Table 4. Forbidden gap of some solids
Material	E_g (eV)
WSe2	1.2
Cu2WO4	1.97
W	0
CsZr0.5W1.5O6	3.5
LiLaMgWO6	3.7
Cu2WS4	2.1
WP	0
Li2W2O7	4.03
W3Os	0
Sr2MgWO6	3.6